Values from experiment

composition, source, bulk modulus [GPa]
"C (Fd-3m, diamond)", experimental, 441.8
"MgGeO3 (R-3, ilmenite)", experimental, 195
"RbBr (Fm-3m, 295 K)", experimental, 13.7
"Hf (P63/mmc, 295 K)", experimental, 110.4
"W (Im-3m, bcc)", experimental, 308
"ScBO3 (R-3c, powder)", experimental, 166
"Si (Fd-3m, diamond cubic, 300 K)", experimental, 97.6
ZnCO3 (R-3c), experimental, 124
"PbGa6Te10 (P3221, ceramic, alpha, trigonal filled beta-Mn type, 298 K)", experimental, 21.4
"ZnAl2O4 (Fd-3m, polycrystal)", experimental, 211
RbMnF3 (Pm-3m), experimental, 67
CaTiO3 (Pnma), experimental, 170
ThSb (Fm-3m), experimental, 84
"Co3O4 (Fd-3m, polycrystal, 295 K)", experimental, 190.5
"Ca2Mn3O8 (C2/m, powder, monoclinic layered, 290 K)", experimental, 136.8
"LaPtGe (I41md, powder, tetragonal, non-centrosymmetric ordered alpha-ThSi2 type, 300 K)", experimental, 144